As measured, Ba3MnN3 (P63/m) is found to have a unit cell of a = 8.05 Å.

As measured, Sm2O3 (C2/m, powder) is found to have a unit cell of a = 14.16 Å, b = 3.621 Å, c = 8.84 Å.

As measured, Zn0.7382Cd0.2618S (P63mc) is found to have a unit cell of a = 3.902 Å, c = 6.373 Å.

GeN3F7 (Pbam, 273 K) was studied experimentally, and its unit cell equals a = 11.603 Å, b = 11.614 Å, c = 5.925 Å, 18.15 Å³ per atom.

As measured, K2Ce(PO4)2 (P21/c, powder) is found to have a unit cell of b = 10.816 Å.

As measured, Ba3Tb2P4S16 (Pbcn, 293 K) is found to have a unit cell of a = 19.113 Å, b = 10.261 Å, c = 12.616 Å, 24.74 Å³ per atom.

ZrCo6Ge6 (P6/mmm) was studied experimentally, and its unit cell equals a = 5.061 Å, c = 7.808 Å, 13.32 Å³ per atom.

SbN6S8Cl5 (P21/c) was studied experimentally, and its unit cell equals 21.81 Å³ per atom.

Ba2CoMoO6 (Fm-3m, powder, 295 K) was studied experimentally, and its unit cell equals a = 8.088 Å.

Ba21Al40 (P31m, 293 K) was studied experimentally, and its unit cell equals a = 10.568 Å, c = 17.205 Å, 27.28 Å³ per atom.

As measured, CsCuUTe3 (Cmcm, 113 K) is found to have a unit cell of a = 4.327 Å, b = 16.661 Å, c = 11.337 Å.

As measured, Mn2SiO4 (Pnma, polycrystal) is found to have a unit cell of b = 6.262 Å.